Band gap
- Sr₂SnS₃F₂: 3.06 eV
- HoFe0.5Cr0.5O3: 1.94 eV